{"formula": "Ti2SnC (P63/mmc, powder, 211 MAX phase, hexagonal, 300 K)", "source": "measured", "bulk modulus [GPa]": 152}
{"formula": "MnAl2O4 (Fd-3m)", "source": "measured", "bulk modulus [GPa]": 200}
{"formula": "VPd3 (Fm-3m)", "source": "measured", "bulk modulus [GPa]": 180}
{"formula": "KCl (Fm-3m, 295 K)", "source": "measured", "bulk modulus [GPa]": 18}
{"formula": "La (P63/mmc, 4-layer polytype)", "source": "measured", "bulk modulus [GPa]": 28}
{"formula": "NiS (R3m)", "source": "measured", "bulk modulus [GPa]": 111}
{"formula": "ZnP2 (P43212, by ultrasound, on a single crystal)", "source": "measured", "bulk modulus [GPa]": 64}
{"formula": "Mo0.760Ti0.226C0.014 (Im-3m, 295 K)", "source": "measured", "bulk modulus [GPa]": 230}
{"formula": "V2AlC (P63/mmc, polycrystal)", "source": "measured", "bulk modulus [GPa]": 152}
{"formula": "SmGdO3 (C2/m, powder, monoclinic B-type, 300 K)", "source": "measured", "bulk modulus [GPa]": 132}
{"formula": "Ta (Im-3m, bcc)", "source": "measured", "bulk modulus [GPa]": 194}
{"formula": "MgSe (Fm-3m, powder)", "source": "measured", "bulk modulus [GPa]": 63}
{"formula": "Fe4O5 (Cmcm, powder, high-pressure Fe4O5, 300 K)", "source": "measured", "bulk modulus [GPa]": 201}
{"formula": "Mn0.92Fe0.08CoGe (P63/mmc)", "source": "measured", "bulk modulus [GPa]": 112}
{"formula": "NaCl (Fm-3m, 295 K)", "source": "measured", "bulk modulus [GPa]": 25}
{"formula": "Ne (Fm-3m)", "source": "measured", "bulk modulus [GPa]": 1.1}
{"formula": "Sr (Fm-3m)", "source": "measured", "bulk modulus [GPa]": 12}
{"formula": "MoAlB (Cmcm, ceramic, layered orthorhombic MoAlB, 300 K)", "source": "measured", "bulk modulus [GPa]": 233}
{"formula": "Fe2O3 (R-3c, powder)", "source": "measured", "bulk modulus [GPa]": 231}
{"formula": "CaWO4 (I41/a, powder, scheelite)", "source": "measured", "bulk modulus [GPa]": 74}
{"formula": "In2O3 (R-3c, powder)", "source": "measured", "bulk modulus [GPa]": 176}
{"formula": "Al2Mo3C (P4132)", "source": "measured", "bulk modulus [GPa]": 221}
{"formula": "TiO2 (Pbcn)", "source": "measured", "bulk modulus [GPa]": 206}
{"formula": "MgWO4 (P2/c, powder, wolframite)", "source": "measured", "bulk modulus [GPa]": 160}
{"formula": "Dy2O3 (Ia-3, powder)", "source": "measured", "bulk modulus [GPa]": 144}
{"formula": "Gd2Zr2O7 (Fd-3m, powder)", "source": "measured", "bulk modulus [GPa]": 154}
{"formula": "TiOCl (Pmmn, powder, orthorhombic layered oxyhalide, ambient-pressure phase, 300 K)", "source": "measured", "bulk modulus [GPa]": 31}
{"formula": "Ce(PPd)2 (I4/mmm, powder)", "source": "measured", "bulk modulus [GPa]": 90}
{"formula": "CaNiSi2O6 (C2/c)", "source": "measured", "bulk modulus [GPa]": 124}
{"formula": "ThAs (Fm-3m)", "source": "measured", "bulk modulus [GPa]": 118}
{"formula": "MgCO3 (R-3c)", "source": "measured", "bulk modulus [GPa]": 115}
{"formula": "LuInAu2 (Fm-3m, powder)", "source": "measured", "bulk modulus [GPa]": 112}